Cu2SiS3 has a band gap of 2.56 eV. For Cd(LuS2)2, $E_g$ = 2.5 eV. ThS has no band gap: it is a metal. It takes about 2.0 eV to lift an electron across the band gap of Ag2MnSnS4.